Measured properties

composition, source, unit cell
"H3C4N3O (Pna21, 120 K)", lab-measured, "a = 12.584 Å, b = 9.699 Å, c = 3.674 Å, 10.19 Å³ per atom"